The accepted value for the gap of Ga4SnSe7 is 2.55 eV. The gap of In0.99Ga0.01As is around 0.41 eV. HgGa2Se4 is a semiconductor with a gap of about 1.95 eV. Cu0.665Ga0.635Ge0.36S2 is known to have a gap of 2.28 eV.